CaMgZnN2 is a semiconductor with a band gap of around 2.45 eV. CaNi2As2 is a metallic conductor, and has no band gap. CsCa2Nb3O10 is characterized by a band gap of around 3.65 eV. Calcium chloride's band gap is around 10.5 eV.